Some typical values of the band gap are 0 eV for CaPtIn2, 2.7 eV for Bi2InNbO7, 0 eV for InPt3 and 1.9 eV for AgInS2 (chalcopyrite).